CuTe2I has a band gap of 1.2 eV. BiTeI is a narrow-gap material whose band gap is about 0.38 eV. E_g(AgI (wurtzite)) = 3.0 eV. Rb2TeI6 is known to have a band gap of around 1.43 eV. Bi2ClIO2 (E_g = 1.86 eV) is a semiconductor. LaI2 has a band gap of 0 eV. It is a metal. Going from SbI3 to Cs2NaYI6, the band gap rises from 2.3 eV to 3.65 eV. IrI3 and Sn(IO3)4 have band gaps of 1.49 and 3.96 eV, respectively.